It takes approximately 2.3 eV to lift an electron across the band gap of BaCuTeF. Sr3Ti2O5F4 is a wide-gap material whose band gap is about 3.51 eV. With a band gap of approximately 2.53 eV, LaFS0.81Se0.19 is a semiconductor. For calcium fluoride (CaF2), $E_g$ = 12.0 eV.